CuBiS2
Bandgap: 1.65 eV

yttrium palladium bismuthide
Bandgap: 0.1 eV

RbBiS2
Bandgap: 1.36 eV

Bi2Te2Se
Bandgap: 0.3 eV